The bandgap is 0 eV for CeRhSi₃, 2.0 eV for K₂EuSiSe₅, 0 eV for ZrSi, 0 eV for CeSi, 1.17 eV for Ba0.42Sr0.58Si2 and 0 eV for MnSi.